Band gap
- Sr2GaNbO6: 3.8 eV
- Ca2MgSi2O7: 7.0 eV